The bandgap is 0 eV for UMn2 and 0 eV for Mn3P.